Nickel thiophosphate possesses a band gap of 1.6 eV.

CsCuCe₂S₆ is a semiconductor with a band gap of about 2.0 eV.

Another example is ZnGa₆Pb₅S₁₅, with a band gap of 2.32 eV.

The conduction band of holmium(III) sulfide lies 2.58 eV above its valence band.

With a band gap of approximately 4.35 eV, Sr₂SiS₄ is a wide-gap material.

It takes 3.63 eV to lift an electron across the band gap of Ba₃S(GeOS₃).

Cu₃DyS₃ is characterized by a band gap of 1.6 eV.

Cu₂BaSnSeS₃ is a semiconductor. Its band gap is approximately 1.8 eV.

GeS0.39Se0.61's band gap is around 1.33 eV.

Cd(LuS₂)₂ ($E_g$ = 2.5 eV) is a semiconductor.